The conduction band of zinc antimonate lies 3.38 eV above its valence band.

La₃Sb₄Au₃ exhibits a bandgap of around 0.15 eV.

Ti₃Sb is a metallic conductor, and has no bandgap.

For CeSbSe₂O, E_g = 0.6 eV.

Palladium diantimonide has no bandgap: it is a metal.

Gd₂InSbO₇ (E_g = 2.9 eV) is a semiconductor.

Uranium antimonide (USb) is a metal, with no bandgap.

Going from SiSbTe₃ to Ba₂AsSbSe₅, the bandgap rises from 0.6 eV to 1.43 eV.

For Ga0.877In0.123As0.112Sb0.888, the bandgap is 0.58 eV.